Experimental results

composition & method & value [cm-1/GPa] \\
\hline
Cd(GaS2)2 (I-4): Zero-pressure slope dω/dP of the A Raman mode at 309.9 cm-1 under hydrostatic pressure (positive: frequency rises on compression) & experiment & 5 \\
Al2O3 (R-3c, powder): Pressure slope of the Eg Raman mode at 430.6 cm-1 in corundum; positive means the frequency rises under hydrostatic compression & experiment & 2.794 \\
InN (P63mc, film, 295 K): Slope of the E1(TO) zone-centre phonon frequency (476 cm-1 at zero pressure) with hydrostatic pressure (positive: stiffens on compression) & experiment & 5.3 \\
AlN (P63mc, wurtzite, 300 K): A1(LO) linear coefficient, run 2 (methanol-ethanol medium) & experiment & 4 \\
Y2O3 (C2/m, nanostructure, 295 K): Linear pressure coefficient dω/dP of the Raman mode of monoclinic B-type Y2O3 at 150.3 cm-1 (zero pressure; tentatively Bg(3)); positive means the mode stiffens under hydrostatic compression & experiment & 1.01 \\
C4H10N2O4 (P212121): Rise in wavenumber per GPa of hydrostatic pressure of the 1077 cm-1 C-N stretching Raman mode of L-asparagine monohydrate (linear fit below 2.1 GPa, a range that spans transitions reported at about 0.1, 0.6 and 1.3 GPa; positive = stiffening) & experiment & 4.8 \\
C10H8 (P21/c, 295 K): Pressure coefficient dν/dP of the intramolecular Raman mode at 763.6 cm-1 (ambient); positive = stiffens under hydrostatic pressure & experiment & 5 \\
CuBiSeO (P4/nmm, powder): Pressure slope of the frequency of the upper A1g Raman mode of BiCuSeO (176.0 cm-1 at ambient pressure); positive means that the mode stiffens on compression & experiment & 1.35 \\
C10H8 (P21/c, 295 K): Pressure coefficient dν/dP of the intermolecular Raman mode at 122.7 cm-1 (ambient); positive = stiffens under hydrostatic pressure; the shift becomes sublinear at higher pressure & experiment & 43.7 \\
ZnFe2O4 (Fd-3m, spinel, 300 K): F2g(3), 451 cm-1 & experiment & 3.95 \\
CaZnF4 (I41/a, scheelite): Eg 468 cm-1, slope over 0-1.5 GPa & experiment & -1.02 \\
In2Se3 (R3m, powder, 295 K): Linear hydrostatic pressure coefficient dω/dP (positive = stiffens) of the E Raman mode at 89.2 cm-1 in R3m α-In2Se3, up to about 0.9 GPa at room temperature & experiment & 3.28 \\
EuCrO3 (Pnma, polycrystal): pressure coefficient of the Ag(4) octahedral rotation Raman mode & experiment & 1.81 \\
ZrSiO4 (I41/a, polycrystal): Hydrostatic pressure slope of the reidite Eg Raman mode at 558.4 cm-1 (ambient), linear fit above 10 GPa at room temperature; positive means stiffening under compression & experiment & 2.32 \\
ZnCr2Se4 (Fd-3m, cubic normal spinel, 300 K): T1u IR phonon mode (1), highest-frequency TO mode, initial linear coefficient & experiment & 3.68 \\
AlN (P63mc, wurtzite, 300 K): A1(LO), uniaxial compression along c (-b~) & experiment & 2.37 \\
Y2O3 (C2/m, nanostructure, 295 K): Linear pressure coefficient dω/dP of the Raman mode of monoclinic B-type Y2O3 at 407.0 cm-1 (zero pressure; tentatively Bg(5)); positive means the mode stiffens under hydrostatic compression & experiment & 3.99 \\
MgTiO3 (R-3, powder): Pressure slope of the Eg Raman mode at 485 cm-1 (O-Ti-O bend); the frequency rises on compression, linear fit to 31 GPa at room temperature & experiment & 3.218 \\
Cd(GaS2)2 (I-4): Zero-pressure slope dω/dP of the B(TO) Raman mode at 164 cm-1 under hydrostatic pressure (negative: the mode softens on compression) & experiment & -0.3 \\
CdS (P63mc, nanostructure): Pressure slope of the A1 longitudinal optical (1LO) Raman mode of wurtzite CdS nanoparticles below 4.76 GPa at room temperature; positive means the mode stiffens with pressure (4.54 cm-1 per GPa) & experiment & 4.54 \\
CdAl2S4 (I-4, 295 K): Linear pressure coefficient dω/dP at zero pressure (quadratic fit) of the E(TO) Raman mode at 256.6 cm-1; positive means it stiffens under hydrostatic compression & experiment & 6.08 \\
MgTiO3 (R-3, powder, 295 K): Pressure slope of the Raman mode at 397 cm-1 (O-Ti-O bend, assigned Eg by the authors), linear fit from 0 to 31 GPa; positive means the frequency rises on compression & experiment & 2.957 \\
GeO2 (P3221, powder): Pressure slope of the frequency of the E Raman mode at 583 cm-1 (TO; same slope listed for its 595 cm-1 LO partner) of quartz-type GeO2 (positive = stiffens under compression) & experiment & 9.1 \\
InN (P63mc, film, 295 K): Linear hydrostatic pressure coefficient dω/dP of the LO Raman band (mixed A1/E1 character, 595 cm-1 at zero pressure, 632.8 nm excitation) of wurtzite InN at room temperature; positive means the band stiffens under compression & experiment & 4.8 \\
CuBiSeO (P4/nmm, powder): Pressure coefficient of the frequency of the second Eg Raman mode of BiCuSeO (M2, 88.0 cm-1 at ambient pressure); positive means the mode stiffens under compression & experiment & 0.93 \\
NaFe2As2 (I4/mmm, tetragonal ThCr2Si2-type, 300 K): B1g (Fe z), T phase & experiment & 17 \\
CeO2 (Fm-3m, powder, fluorite): F2g & experiment & 3.3 \\
TiTa2O7 (C2/m, powder, monoclinic 3x3 shear ReO3 structure, 300 K): 577 cm-1 Ti-O mode (unit implied) & experiment & 8.2 \\
ZrSiS (P4/nmm, tetragonal PbFCl-type): Eg(2) at 321 cm-1 & experiment & 3.36 \\
CdCr2O4 (Fd-3m, 295 K): pressure coefficient of the second-highest infrared-active TO phonon & experiment & 3.75 \\
GaN (P63mc): Hydrostatic pressure coefficient of the zone-centre A1(TO) phonon frequency of wurtzite GaN (positive: stiffens under compression) & experiment & 3.55 \\
BaO2 (I4/mmm, powder, 295 K): pressure coefficient of the Eg (O2 libration) Raman mode at zero pressure & experiment & 7.7 \\